Values from experiment

- CuMoO4 (P-1): unit cell (experimental) 12.68 Å³ per atom
- Na3MgPCO7 (P21/m, powder): unit cell (experimental) a = 8.83 Å, b = 6.62 Å, c = 5.16 Å
- Pu5Pt3 (P63/mcm): unit cell (experimental) a = 8.491 Å, c = 6.094 Å, 23.78 Å³ per atom
- Rb2GaSb2 (Pnma): unit cell (experimental) a = 15.408 Å, b = 10.776 Å, c = 9.302 Å, 38.61 Å³ per atom
- BaSe (Fm-3m): unit cell (experimental) a = 6.6 Å
- TaNbVTiAl0.2 (Im-3m, BCC solid solution): unit cell (experimental) a = 3.236 Å
- KGdTe2 (R-3m): unit cell (experimental) a = 4.497 Å, c = 24.433 Å, 35.66 Å³ per atom
- C8H10ClN3O (P-1, 150 K): unit cell (experimental) a = 6.849 Å, b = 8.352 Å, c = 9.084 Å
- RbEu3F10 (Fm-3m): unit cell (experimental) a = 11.844 Å, 14.83 Å³ per atom
- YbNi5 (P6/mmm): unit cell (experimental) a = 4.826 Å, c = 3.976 Å, 13.37 Å³ per atom
- C18H12ClN3O3 (P-1, 293 K): unit cell (experimental) a = 5.882 Å, b = 7.542 Å, c = 18.054 Å
- Ba3TbRu2O9 (P63/mmc, 6-layer polytype, powder, 2 K): unit cell (experimental) a = 5.824 Å, c = 14.409 Å